| Crystal | E_g (eV) |
|---|---|
| CsInSnS4 | 2.92 |
| Zn3GaInS6 | 3.26 |
| Na2In2GeS6 | 3.17 |
| Rb2InP2S7 | 3.23 |
| Li2In2GeSe6 | 2.3 |
| YbIn5Co | 0 |
| Cu0.88Ag0.1InTe2 | 0.96 |
| NaIn0.9Fe0.1O2 | 2.8 |
| In8S2.82Te12.18 | 1.12 |
| CuInSe2 | 1.02 |